Another example is Ga1.04In0.96P2, with a band gap of around 1.9 eV. UPdIn has a band gap of 0 eV. It is a metal. The conduction band of Zn₃In₂S₆ lies 2.81 eV above its valence band. With a band gap of around 1.35 eV, InSb₂Se₄Br is a semiconductor.